Band gap
- Cu2ZnSnS0.92Se3.08: 1.19 eV
- Cu₄SnS₄: 0.92 eV
- CsCuPSe₃: 2.44 eV
- barium copper sulfide fluoride: 3.2 eV